The energy gap of nickel trialuminide is 0 eV, as it is metallic. Li0.016Ni0.984O's energy gap is approximately 3.85 eV. What is the energy gap of ErNi0.96Sb? It is about 0.1 eV. Dinickel silicide (Ni2Si) has an energy gap of 0 eV. It is a metal. What is the energy gap of scandium nickel borocarbide? It has none, as it is a metal. Trinickel phosphide (Ni3P) is a metal, with no energy gap. The energy gap of LaNiSi is 0 eV, as it is metallic. Dinickel boride has no energy gap: it is a metal. La3Ni4Si4 is metallic, so its energy gap is 0 eV. What is the energy gap of Cu0.75Ni0.25? It has none, as it is a metal.